Some typical values of the gap are 5.18 eV for NaMnPO4 and 2.19 eV for Cs2MnP2Se6.